E_g(HgI) = 2.37 eV.

The energy gap of HgGa2S4 is around 2.84 eV.

Hg2TeBr3 is characterized by an energy gap of 2.03 eV.

Hg3Te2I2 has an energy gap of around 1.93 eV.